| compound | value [K], measured |
|---|---|
| Mn3Ge (P63/mmc): Néel temperature, below which the paramagnet orders into the coplanar anti-chiral 120° (inverse triangular) antiferromagnetic state | 365 |
| Te4Mo3 (R-3): Superconducting ordering temperature of Mo6Te6I2, in which iodine replaces 2 of every 8 Te atoms (the threefold-axis sites). It is the maximum of the Mo6Te8-xIx series; undoped Mo6Te8 is not superconducting above 1 K, so iodine raises Tc | 2.6 |
| La(MnGe)2 (I4/mmm): Approximate Neel temperature (antiferromagnetic (001) Mn planes) of LaMn1.5Fe0.5Ge2, with 25% of the Mn replaced by Fe, from the temperature dependence of the ordered moment | 385 |
| NaFeAs (P4/nmm): Néel temperature of long-range antiferromagnetic order in NaFe1-xCuxAs with 48% of the Fe replaced by Cu (x = 0.48), where Fe and Cu order in stripes | 200 |
| V2O3 (R-3c): Néel temperature of incommensurate spin-density-wave antiferromagnetic order in metallic corundum V2-yO3 with V vacancies, y = 0.027 (the vacancies suppress the insulating phase) | 8.5 |
| Cr2CuSe4 (Fd-3m, powder): Ferromagnetic Curie temperature of CuCr1.3Ti0.7Se4 (35% of Cr replaced by Ti), lowered from the roughly 430 K quoted for undoped CuCr2Se4 | 165 |
| Fe2O3 (R-3c, film, 89 nm, (0001) face): Morin temperature (canted easy-plane antiferromagnet above, easy-axis antiferromagnet below) of an 89 nm thick (0001) hematite film, in a 100 mT in-plane field; higher than about 125 K for a 19 nm film grown the same way and lower than 263 K for the bulk | 205 |
| S (R-3): Phase boundary between the trigonal chain form of sulfur (S-II, P3221) and the rhombohedral S6 ring form (S-VI, R-3) at 7-11 GPa: the temperature above which P3221 sulfur turns into R-3 sulfur on heating, R-3 being the higher-temperature phase (lower bound over that pressure range) | 650 |
| NaTaGeO5 (C2/c): Ordering temperature of the off-centre Ta displacements (ordered P21/c below, disordered C2/c above) with no Na replaced by Li, that is the x = 0 end member NaTaGeO5 | 116 |
| HfB2 (P6/mmm, powder): Superconducting transition temperature of HfB2 with 3% of the Hf atoms replaced by V (Hf0.97V0.03B2); undoped HfB2 does not superconduct above 1 K | 7.31 |
| FeCu2SiS4 (Pmn21, polycrystal): Curie-Weiss temperature of Cu2FeSiS4, from a fit of the paramagnetic susceptibility to C/(T - θ); negative means net antiferromagnetic exchange between Fe moments | -27 |
| EuO (Fm-3m): Ferromagnetic Curie temperature of Eu1-xBaxO with x = 0.117 of the Eu replaced by Ba (pure EuO: 69 K) | 55.8 |
| KTaO3 (Pm-3m): Ferroelectric Curie temperature (cubic paraelectric to tetragonal ferroelectric) of KTaO3 with 40% of Ta replaced by Nb; pure KTaO3 stays paraelectric | 308 |
| TiCoO3 (R-3, polycrystal): Antiferromagnetic ordering (Néel) temperature of CoTiO3 with 80% of the Co replaced by Ni (38 K with no Ni) | 24 |
| Ca(FeAs)2 (I4/mmm): Temperature, on cooling, of the first-order transition from the tetragonal to the collapsed tetragonal structure in CaFe2As2 with about 5.5% of the As replaced by P (84 K on warming; the undoped crystal instead turns orthorhombic at 164 K) | 74 |
| MnPt3 (Pm-3m, film, 21 nm): Ferromagnetic Curie temperature of a 21 nm epitaxial MnPt3 film on MgO(001), biaxially stretched in the (001) plane, not (111), so that (c-a)/a is negative (c out of plane; amount only plotted). A 73 nm film with (c-a)/a = +0.64% orders at 344 K; chemical order also rises with thickness, so the difference is not due to strain alone | 309 |
| BaO (Fm-3m): Critical temperature of the miscibility gap in rock-salt SrxBa1-xO, at x = 0.55, below which the solid solution unmixes into Ba-rich and Sr-rich phases (uncertainty 4 K) | 1356 |
| NiS2 (Pa-3, polycrystal): Temperature of the first-order transition from antiferromagnetic metal (below) to antiferromagnetic insulator (above) in NiS1.48Se0.52 (26% of S replaced by Se) | 38.2 |
| CuGeO3 (Pmma): Néel temperature of the antiferromagnetic order induced by replacing 2% of the Cu with Ni (undoped CuGeO3 has no Néel order) | 2 |
| Cs2TeBr6 (Fm-3m): Temperature of the minimum of the liquidus and solidus of the continuous Cs2TeBr6-Cs2TeI6 solid solution, reached with 56% of the Br replaced by I | 732 |
| Sr2MnGe2O7 (P-421m, powder): Néel temperature (long-range antiferromagnetic order of Mn2+) of Sr2MnGe2S6O, in which S replaces 6 of every 7 O atoms of Sr2MnGe2O7; it is raised from 4.4 K in the unsubstituted oxide | 15.5 |
| VO2 (C2/m, polycrystal): Temperature at which the insulating M2 phase (C2/m, half of the V chains dimerized) turns into metallic rutile on heating, with 10% of the V replaced by Ti (pure VO2 goes from M1 to rutile at 342 K) | 350 |
| Sr3NbFe3(SiO7)2 (P321, powder): Curie-Weiss temperature of paramagnetic Sr3NbFe3Si2O14, from chi = C/(T - theta); negative means that the net exchange between Fe3+ spins is antiferromagnetic (not an ordering temperature) | -242 |
| MnGaCo2 (Fm-3m): Curie temperature of ferrimagnetic Co1.2MnGa1.8 (40% of the Co replaced by Ga), the minimum of the Ga-for-Co series, down from 677 K in ferromagnetic Co2MnGa | 150 |
| SnPSe3 (P21/c): Ferroelectric ordering temperature of unchanged SnPSe3 (no Se replaced by S), the selenide end of the Sn2P2(S,Se)6 solid solution | 193 |
| Fe5Si3 (P63/mcm, polycrystal): Ferromagnetic Curie temperature of Fe5Si3 with 20% of its Fe replaced by Mn (about 370 K without Mn) | 309.6 |
| Zr(MnGe)6 (P6/mmm, powder): Néel temperature (antiferromagnetic order) of ZrMn6Ge5Ga, with Ga in place of 1 of the 6 Ge atoms (640 K without Ga) | 545 |
| CoS2 (Pa-3, film): Ferromagnetic Curie temperature of a (001)-textured CoS2 thin film made by sulfurizing 10 nm of Co metal, about the same as in bulk CoS2 | 120 |
| Hf (P63/mmc): Temperature at which hafnium (3.12 wt% Zr) transforms from hcp (stable below) to bcc (stable above), with no applied pressure | 2012 |
| Fe2O3 (R-3c): Magnetic ordering temperature (approximate) of corundum-type FeVO3, that is Fe2O3 with half of the Fe replaced by V (x = 0.5, both trivalent): the temperature up to which its small net (weakly ferromagnetic) moment persists on heating | 445 |
| Sb2Te3 (R-3m, nanostructure): Upper limit on any magnetic ordering temperature of Sb1.9Co0.1Te3 nanoplates (Co on 5% of Sb sites): no magnetic order, paramagnetic from 300 K down to this, the lowest temperature measured | 5 |
| Cr (Im-3m, film, 200 nm): Néel temperature (spin-density-wave antiferromagnetic order) of a 200 nm epitaxial Cr film with 2.6 at.% Co on MgO(100) | 222 |